Cu2ZnSn0.5Si0.5S4
Band gap: 1.7 eV

Cu2MgSiS4
Band gap: 3.2 eV